Table 7. Band gap of some solids
Material	E_g (eV)
Cs2FeAgCl6	1.55
Cs5P5Se12	2.17
CsZr0.5W1.5O6	3.5
Cs2Sn2IBr5	1.71
CsPb2Br5	3.4
Cs1.96K0.04AgBiBr6	1.75
CsIO2F2	4.5
Cs2NaLa0.995Ce0.005Br6	5.95
Cs3Cu2I5	3.8
Cs2HgSn3S8	2.72